SrAl2O4 is an insulator. Its band gap is around 6.5 eV. Li2SrSiS4 is a wide-gap material whose band gap is about 3.94 eV.